What is the band gap of ThB? It has none, as it is a metal.

For YRh3B, the band gap is zero.

Iron hemiboride is metallic, so its band gap is 0 eV.

Boron arsenide (BAs) has a band gap of 1.82 eV.